Reported measurements

- LaCo0.5Ni0.5O3 (R-3c): unit cell (measured) a = 5.464 Å, c = 13.125 Å
- H12C4I5N (C2/c, 296 K): unit cell (measured) 17.30 Å³ per atom
- Pd0.15852Ag0.84148 (Fm-3m, film): unit cell (measured) a = 4.06 Å
- NiAg2O2 (C2/m): unit cell (measured) 11.82 Å³ per atom
- In1.8Sn0.2O3 (R-3c): unit cell (measured) a = 5.474 Å, c = 14.522 Å
- EuTiO3 (Pm-3m, powder, 295 K): unit cell (measured) a = 3.908 Å
- CaIr0.7Pt0.3O3 (Cmcm): unit cell (measured) a = 3.141 Å, b = 9.88 Å, c = 7.308 Å
- TmSbPd (F-43m, 295 K): unit cell (measured) a = 6.473 Å
- KCrP2S7 (C2): unit cell (measured) a = 8.515 Å, b = 9.585 Å, c = 6.305 Å
- Pb2N2O7F2 (Amm2, 173 K): unit cell (measured) a = 5.168 Å, b = 15.051 Å, c = 4.906 Å, 14.68 Å³ per atom
- La3Ga3.1Al1.9SnO14 (P321): unit cell (measured) a = 8.21 Å, c = 5.106 Å
- CeCu1.11As2 (P4/nmm): unit cell (measured) a = 4.028 Å, c = 10.059 Å
- NiRh2Se4 (C2/m): unit cell (measured) 17.74 Å³ per atom
- Pr1.5Sr0.5MgIrO6 (P21/c, monoclinic double perovskite, P21/n setting, 300 K): unit cell (measured) a = 5.538 Å, b = 5.61 Å, c = 7.851 Å
- KSbNO3F3 (Pbca): unit cell (measured) a = 7.861 Å, b = 18.092 Å, c = 7.911 Å, 15.63 Å³ per atom
- LiC6O5N2H5 (P21/m, 293 K): unit cell (measured) 9.64 Å³ per atom
- TaRuSi (Ima2, powder, orthorhombic TiFeSi type, 300 K): unit cell (measured) a = 7.132 Å, b = 11.292 Å, c = 6.547 Å
- LaCo5 (P6/mmm): unit cell (measured) a = 5.11 Å, c = 3.97 Å
- CeRu2PC (Cmcm): unit cell (measured) c = 7.147 Å
- YNiC2 (Amm2, 320 K): unit cell (measured) a = 3.572 Å, b = 4.507 Å, c = 6.032 Å
- UH4Br2O4 (P21/c, 200 K): unit cell (measured) 14.78 Å³ per atom
- KInP2S7 (C2): unit cell (measured) a = 8.751 Å, b = 9.969 Å
- HoIO (P4/nmm): unit cell (measured) a = 3.915 Å, c = 9.186 Å
- LiTaO3 (R3c, 293 K): unit cell (measured) a = 5.154 Å, c = 13.783 Å, 10.57 Å³ per atom